Band gap
- BiOBr0.875I0.125: 2.0 eV
- bismuth zirconate (Bi2Zr2O7): 2.27 eV
- BBN (BaBi2Nb2O9): 3.3 eV
- CuBi2O4: 1.75 eV
- lithium bismuthide (Li3Bi): 0.7 eV
- HgBi2S4: 1.41 eV